Si₄Al₂O₂N₆ has a 6.2 eV bandgap. Zirconium(III) nitride (ZrN) is metallic, so its bandgap is 0 eV. For VN0.80, the bandgap is zero. NH₄H₂PO₄ has a 6.8 eV bandgap. Zn₂PN₃ is a wide-gap material whose bandgap is around 3.7 eV. Hafnium(IV) nitride (Hf₃N₄)'s bandgap is approximately 1.8 eV.